Forbidden gap
- SnS1.76Se0.24: 1.95 eV
- BaGa2GeS6: 3.26 eV
- RuS1.96: 1.38 eV
- RbHfCuS3: 1.7 eV